It takes approximately 3.0 eV to lift an electron across the band gap of K2ZnTe2.

What is the band gap of Cu0.55Ag0.4InTe2? It is 0.89 eV.

What is the band gap of NaTePO5? It is 3.83 eV.

The conduction band of Mo0.91W0.09Te2 lies 0.98 eV above its valence band.